Going from BaZr0.96Fe0.04O3 to Ge(SeO₃)₂, the band gap rises from 3.4 eV to 5.27 eV.

Pb₂NbO₂(SeO₃)₂Cl exhibits a band gap of 3.67 eV.

Another example is Sr₂Nb₂O₇, with a band gap of approximately 3.9 eV.

The valence and conduction bands of Ti0.96Cu0.04O2 are separated by about 3.06 eV.

For Bi₄O₇, the band gap is about 1.82 eV.

The conduction band of La₃SnGa₅O₁₄ lies 4.6 eV above its valence band.

Cd₂GeO₄ is characterized by a band gap of approximately 3.15 eV.

Eg(ZnTiO₃) = 3.1 eV.

What is the band gap of LaPO₄? It is approximately 8.7 eV.